The forbidden gap is 3.3 eV for barium bismuth niobate (BaBi₂Nb₂O₉), 3.2 eV for ScNb(PbO₃)₂, 4.73 eV for europium orthoniobate (EuNbO₄), 0 eV for Nb₃Ir, 0 eV for Nb₄AlC₃ and 0 eV for Nb0.875Ti0.125.